Laboratory data

## Bi2Te3 (R-3m): Hydrostatic pressure coefficient dEg(0)/dP of the thermal energy gap of Bi2Te3 (zero-temperature value from resistivity), from 1 to 30,000 atm (about 3 GPa); negative means the gap narrows under compression, here from 0.171 eV to 0.104 eV
Experimental results
value: -2 1e-6 eV/atm